Cu2Sn0.5Si0.5S3 exhibits a bandgap of approximately 1.4 eV.

LiCu₃TiS₄ is a semiconductor whose bandgap is around 2.23 eV.

Consider CuNbN₂, which has a bandgap of 1.3 eV.

For copper(I) oxide (Cu₂O), the bandgap is about 2.1 eV.

The bandgap of LiCu₃TiSe₄ is 1.86 eV.

Another example is YBa₂Cu₃O₆, with a bandgap of approximately 1.7 eV.

The conduction band of Cu₂CeSe₃ lies around 0.22 eV above its valence band.

The bandgap of CuGa₃S₅ is around 2.4 eV.

C₂₂H₁₈NPCuI is characterized by a bandgap of approximately 2.3 eV.

LaCuGa₃ is metallic, so its bandgap is 0 eV.